Ba3SnSb2Se8 and Li2CoSn3S8 have band gaps of 0.97 and 1.36 eV, respectively.